Measured properties

formula & method & value [kcal/mol] \\
\hline
GaAs (F-43m): Interaction parameter Omega = (mixing enthalpy)/[x(1-x)] for In replacing Ga in solid InxGa1-xAs, relative to GaAs and InAs, per mole of formula units (positive = mixing costs energy); deduced from a model-dependent fit to measured liquidus and solidus lines, the second of four quoted fits & experiment & 3 \\
Cu2O (Pn-3m): Enthalpy to form copper vacancies in Cu2O by taking up oxygen (1/4 O2 per vacancy), from the rise of the oxygen excess with temperature at fixed O2 pressure (excess goes as pO2^0.27; positive means endothermic) & experiment & 21.7 \\
Fe (Im-3m, 1000 K): Relative partial enthalpy (enthalpy of solution) of dilute interstitial C in bcc iron, per mole of C relative to graphite, at 1000 K (positive: dissolving carbon costs energy) & experiment & 23.34 \\
Zr2Ni (I4/mcm): Heat released when hydrogen gas is absorbed into Zr2Ni (a Zr67Ni33 getter alloy); positive means exothermic. Pure Zr gave 27.8 kcal/mol in the same study. The mole is evidently one of H2, though the abstract states neither that nor the hydrogen content & experiment & 29 \\
InSb (F-43m, 210 K): Heat of transformation at 1 atm of metallic InSb(II) (white-tin-like lattice) back to zinc blende InSb(I), H(zinc blende) minus H(metallic), per mole of InSb; negative means zinc blende is lower in enthalpy (uncertainty 0.04) & experiment & -4.77 \\
GaAs (F-43m): Interaction parameter Omega = (mixing enthalpy)/[x(1-x)] for In replacing Ga in solid InxGa1-xAs, relative to GaAs and InAs, per mole of formula units (positive = mixing costs energy); deduced from a model-dependent fit to measured liquidus and solidus lines, the last of four quoted fits & experiment & 1.65 \\
GaAs (F-43m): Interaction parameter Omega = (mixing enthalpy)/[x(1-x)] for In replacing Ga in solid InxGa1-xAs, relative to GaAs and InAs, per mole of formula units (positive = mixing costs energy); deduced from a model-dependent fit to measured liquidus and solidus lines, the third of four quoted fits & experiment & 2.51 \\
HBO2 (Pnma, orthorhombic (III) to monoclinic (II), 298.15 K): HBO2(c,III) -> HBO2(c,II) & experiment & -1.3 \\